| composition | unit cell, measured |
|---|---|
| Sc2UMo12O68 (P-1) | 17.11 Å³ per atom |
| KLaTe2 (R-3m) | a = 4.666 Å, c = 24.411 Å, 38.36 Å³ per atom |
| CoGe (P213, powder, cubic B20 (FeSi type), 300 K) | a = 4.639 Å |
| NdVO4 (I41/amd) | a = 7.33 Å, c = 6.43 Å, 14.39 Å³ per atom |
| CN2Se2S2O3F3 (P21/c) | 15.96 Å³ per atom |
| TaIrTe4 (Pmn21, 113 K) | a = 3.77 Å, b = 12.421 Å, c = 13.184 Å |
| Co2MnGa (Fm-3m) | a = 5.767 Å |
| Y2CuO4 (I4/mmm, powder) | a = 3.86 Å, c = 11.72 Å |
| BaNiGe (Pnma, orthorhombic anti-SnFCl type, Pnma setting, 300 K) | a = 5.969 Å, b = 4.195 Å, c = 11.993 Å |
| Rb3InP2O8 (P21/c) | 16.52 Å³ per atom |
| YWB4 (Pbam) | a = 6.037 Å, b = 11.66 Å, c = 3.598 Å |
| ErGeBiO5 (Pbca) | a = 5.314 Å, b = 15.176 Å, c = 10.999 Å, 13.86 Å³ per atom |
| Sr3GaP3 (Cmce, 200 K) | a = 18.787 Å, b = 6.387 Å, c = 12.403 Å, 26.57 Å³ per atom |
| Li2CoSn3S8 (Fd-3m, spinel, Co/Sn disordered on octahedral site, 293 K) | a = 10.468 Å |
| Nd3InC (Pm-3m) | a = 5.067 Å, 26.01 Å³ per atom |
| AlBr3 (P21/c) | 33.86 Å³ per atom |